| Material | $E_g$ (eV) |
|---|---|
| Cu2ZnSn0.5Ge0.5S4 | 1.94 |
| PdSn2 | 0 |
| Sn3Sb2 | 0 |
| GeSnS3 | 2.23 |
| KSnSb | 0.54 |
| Cu2Sn0.5Si0.5S3 | 1.4 |
| Sn4Ir | 0 |
| stannous chloride | 3.9 |
| K2SnAs2S6 | 1.89 |
| Na2BaSnS4 | 3.27 |